For CeClO, the band gap is approximately 3.05 eV. What is the band gap of CeVO₄? It is about 1.8 eV. For CeSi, the band gap is zero. Ce₃Al is a metal ($E_g$ = 0 eV). Cu₂CeSe₃ has a band gap of approximately 0.22 eV. CePdAl₃ is a metal ($E_g$ = 0 eV). CeIr₃B₂ is a metal, with no band gap. Ce₂Ge₅Rh₃ has no band gap: it is a metal. Ce₃PdIn₁₁ is a metal ($E_g$ = 0 eV). CeCoSi₃ is a metal ($E_g$ = 0 eV).